[experimental] As2O5 (P212121, 298.15 K): heat capacity = 116.5 J/(mol K)
[experimental] SiO2 (Cc, powder, 294.9 K): heat capacity = 44.43 J/(mol K)
[experimental] Dy (P63/mmc, 298.15 K): heat capacity = 27.7 J/(mol K)
[experimental] Ca (Fm-3m, 298.15 K): heat capacity = 25.72 J/(mol K)
[experimental] CeS (Fm-3m, 298.15 K): heat capacity = 50 J/(mol K)
[experimental] Nb4AlC3 (P63/mmc, polycrystal, 295 K): heat capacity = 158 J/(mol K)
[experimental] Al2S3 (P61, 298.15 K): heat capacity = 105.1 J/(mol K)
[experimental] B2O3 (P3121, 298.15 K): heat capacity = 62.8 J/(mol K)